CuCo2S4 is a metal (Eg = 0 eV). For Co2FeGa, the band gap is zero. The valence and conduction bands of CoPS are separated by around 0.4 eV. What is the band gap of Co3Sn2S2? It has none, as it is a metal. CoGa3 is a metallic conductor, and has no band gap. CoBi3 is a metal, with no band gap. Co3Si is a metallic conductor, and has no band gap. Eg(Sr2Co(BO3)2) = 3.5 eV. For Co2GeO4, Eg = 3.16 eV. With a band gap of 3.22 eV, CoTa2O6 is a wide-gap material.